Values from experiment

When As2S3 (P21/c, powder, monoclinic alpha (orpiment), 300 K) is measured, the bulk modulus is 13.3 GPa. When LaC2 (I4/mmm, powder, tetragonal CaC2-type, 300 K) is measured, the bulk modulus is 76.3 GPa. Researchers measured BeO (P63mc, wurtzite (B4), 300 K) and found that its bulk modulus is 249 GPa. When Ni2SiO4 (Fd-3m) is measured, the bulk modulus is 233 GPa. When InN (Fm-3m) is measured, the bulk modulus is 170 GPa. When Ca3Al2Si3O12 (Ia-3d, ceramic, cubic garnet) is measured, the bulk modulus is 171.2 GPa. Researchers measured Al2O3 (R-3c, powder) and found that its bulk modulus is 239 GPa. When TlInTe2 (I4/mcm, powder, tetragonal TlSe-type (B37)) is measured, the bulk modulus is 19.4 GPa. Researchers measured VN (Fm-3m) and found that its bulk modulus is 268 GPa. Researchers measured CaMn(SiO3)2 (C2/c) and found that its bulk modulus is 97.3 GPa. Researchers measured InAs (F-43m) and found that its bulk modulus is 58 GPa. Researchers measured Rh (Fm-3m, fcc) and found that its bulk modulus is 264 GPa. When CaFe(SiO3)2 (C2/c) is measured, the bulk modulus is 120.4 GPa. Researchers measured AsS (P21/c) and found that its bulk modulus is 8.1 GPa. Researchers measured Ru (P63/mmc) and found that its bulk modulus is 321 GPa. When Er (P63/mmc) is measured, the bulk modulus is 44.4 GPa. When CuFe2S3 (Pnma, powder, orthorhombic cubanite, 300 K) is measured, the bulk modulus is 64 GPa. When La(P3Ru)4 (Im-3, powder) is measured, the bulk modulus is 170 GPa. When NaI (Fm-3m, 295 K) is measured, the bulk modulus is 16.1 GPa. When CsCuCl3 (P6522, powder, distorted hexagonal perovskite, 300 K) is measured, the bulk modulus is 17 GPa. Researchers measured PbTe (Fm-3m, rock salt, 0 K) and found that its bulk modulus is 45.6 GPa. Researchers measured PbF2 (Fm-3m) and found that its bulk modulus is 64 GPa. Researchers measured NaBSi3O8 (P-1, triclinic feldspar, B ordered in T1o, 300 K) and found that its bulk modulus is 69.8 GPa. Researchers measured CaZrO3 (Pnma) and found that its bulk modulus is 154 GPa.